For MnAs, the bandgap is zero. ZnAs ($E_g$ = 0.9 eV) is a semiconductor. The bandgap of TiAs is 0 eV, as it is metallic. Cu₃AsS₄'s bandgap is 1.24 eV. How wide is the bandgap in ZnSnAs₂? It's 0.7 eV. CrFeAs is a metal ($E_g$ = 0 eV). The conduction band of GaP0.2As0.8 lies 1.65 eV above its valence band. With a bandgap of around 0.3 eV, As is a narrow-gap material. Take the bandgap of CdGeAs₂ to be around 0.53 eV. How wide is the bandgap in In₃As₂P? It's 0.7 eV.